Another example is RhTeCl, with a band gap of 0.7 eV. Hg3AsS4Cl is a semiconductor with a band gap of about 2.41 eV.